The gap is 2.73 eV for InGaS3 and 1.92 eV for Ba2Hf0.96Zr1.04S6.